NaZrCuS3 is a semiconductor with a band gap of around 1.4 eV.

Na3CuSnSe4 is a semiconductor with a band gap of around 2.07 eV.

BiNa is a metal, with no band gap.

Going from Cs2NaVCl6 to NaInO2, the band gap rises from 2.64 eV to 3.9 eV.

For Na6ZnSe4, $E_g$ = 3.0 eV.

Na is metallic, so its band gap is 0 eV.

Take the band gap of NaBi3O4Cl2 to be around 3.04 eV.

The band gap of NaBr is 7.5 eV.

The valence and conduction bands of Na2In2SiS6 are separated by around 3.27 eV.